Reported measurements

According to lab measurements, GdCl3 (P63/m) has a unit cell of a = 7.363 Å, c = 4.105 Å, 24.09 Å³ per atom.
According to lab measurements, AgSbF6 (Ia-3, powder) has a unit cell of a = 9.857 Å.
According to lab measurements, ZrH16C6N2Cl4 (Pna21, 203 K) has a unit cell of a = 14.642 Å, b = 7.664 Å, c = 12.066 Å, 11.67 Å³ per atom.
In the laboratory, CH6O2N5SF5 (P21/c, 293 K) shows a unit cell of 10.59 Å³ per atom.
In the laboratory, SrGdCoO4 (I4/mmm, 298 K) shows a unit cell of a = 3.749 Å, c = 12.134 Å.
In the laboratory, Mg2Pb (Fm-3m) shows a unit cell of a = 6.836 Å, 26.62 Å³ per atom.
In the laboratory, Bi1.25Sb0.75Te1.3Se1.7 (R-3m) shows a unit cell of a = 4.2 Å, c = 29.58 Å.
According to lab measurements, Nd2Sb (I4/mmm, 298 K) has a unit cell of a = 4.513 Å, c = 17.582 Å, 29.85 Å³ per atom.
According to lab measurements, K5AuP2 (P63/mmc) has a unit cell of c = 18.716 Å.
In the laboratory, Na2CrO4 (Cmcm) shows a unit cell of a = 5.91 Å, b = 9.23 Å, c = 7.2 Å, 14.03 Å³ per atom.
In the laboratory, Eu(PIr)2 (P3221) shows a unit cell of a = 6.671 Å, c = 7.055 Å.
According to lab measurements, LaTiGe (P4/nmm, powder) has a unit cell of a = 4.17 Å, c = 8.09 Å.
In the laboratory, C8H8O4 (P21/c, 120 K) shows a unit cell of b = 9.348 Å.
In the laboratory, C9H5CdN2O6 (C2/m, 295 K) shows a unit cell of 10.63 Å³ per atom.
In the laboratory, Ba2ErCl7 (P21/c, 300 K) shows a unit cell of 27.70 Å³ per atom.
In the laboratory, As2S3 (P21/c, powder, monoclinic alpha (orpiment), P21/c setting, 300 K) shows a unit cell of a = 4.263 Å, b = 9.606 Å, c = 12.184 Å.
In the laboratory, CsUF6 (R-3, powder) shows a unit cell of a = 8.028 Å.
In the laboratory, USiS (P4/nmm) shows a unit cell of a = 3.767 Å, c = 8.285 Å, 19.59 Å³ per atom.
According to lab measurements, C4H11PO6N2 (P21, 295 K) has a unit cell of 9.59 Å³ per atom.
In the laboratory, C7H14N4O5S (P1, 298 K) shows a unit cell of 8.71 Å³ per atom.
In the laboratory, Th3Ga2 (P4/mbm) shows a unit cell of a = 8 Å, c = 4.224 Å, 27.03 Å³ per atom.
According to lab measurements, H5C3 (P-1, 2 K) has a unit cell of 7.89 Å³ per atom.
According to lab measurements, C46H44N6O2 (P-1, 100 K) has a unit cell of a = 10.136 Å, b = 10.2 Å, c = 10.494 Å.
According to lab measurements, Pb0.992Cd0.008Te (Fm-3m) has a unit cell of a = 6.456 Å.
According to lab measurements, GePtSe (Pca21) has a unit cell of a = 6.015 Å, b = 6.072 Å, c = 5.992 Å, 18.24 Å³ per atom.
In the laboratory, GdVO3 (Pnma, 295 K) shows a unit cell of a = 5.589 Å, b = 7.632 Å, c = 5.339 Å.
According to lab measurements, SnH22C6N2Cl4 (P-1, 297 K) has a unit cell of 10.92 Å³ per atom.
According to lab measurements, Co0.4Fe3.6N (Pm-3m, film, 25 nm, in the basal plane) has a unit cell of a = 3.788 Å.
In the laboratory, Ni0.86Co0.11Bi0.99As1.02O5 (P-1) shows a unit cell of a = 5.234 Å.
In the laboratory, TiNiSn (F-43m, powder, half-Heusler) shows a unit cell of a = 5.93 Å.
According to lab measurements, Ta3Au (Pm-3n) has a unit cell of a = 5.22 Å, 17.78 Å³ per atom.
In the laboratory, C16H18Cu3N2O18P4 (P-1, 295 K) shows a unit cell of 10.15 Å³ per atom.